Table 2. Energy gap of some solids
Material	Eg (eV)
Ag3SbS3	1.8
Pb10Ag3Sb11S28	1.39